Reported measurements

Experiments find that CsPbBr3 (Pm-3m, powder) has a melting point of 840 K. Experiment gives SrF2 (Fm-3m) a melting point of 1750 K. Experiments find that BaCN2 (I4/mcm) has a melting point of 1180 K. Experiments find that LaBO3 (P21/m, polycrystal) has a melting point of 1930 K. Experiment gives Th (Im-3m) a melting point of 2030 K.